| Material | E_g (eV) |
|---|---|
| Sb₂Te₃ | 0.3 |
| ScNiSb | 0.38 |